| Compound | $E_g$ (eV) |
|---|---|
| CsZn0.25W1.75O6 | 3.5 |
| CsHgSbSe3 | 1.65 |
| caesium telluride | 3.3 |
| cesium europium trichloride | 2.91 |
| Cs2HgSn3Se8 | 1.96 |
| Cs3AuP2Se8 | 2.24 |
| Cs2SnP2Se6 | 2.06 |
| cesium nickel chloride | 3.51 |
| Cs2NaY0.997Ce0.003Br6 | 6.16 |
| caesium triiodide (CsI3) | 1.79 |